Some typical values of the band gap are 3.21 eV for GdCrO3, 5.3 eV for Gd2O3, 2.24 eV for Ba2GdInSe5 and 5.7 eV for Gd3Ga5O12.